| Compound | Band gap (eV) |
|---|---|
| KSrPS4 | 3.92 |
| GaNb4S8 | 0.13 |
| boron thiophosphate | 3.3 |
| Tl2Hg3S4 | 2.05 |
| digallium trisulfide | 2.84 |
| Li2CdSnS4 | 3.26 |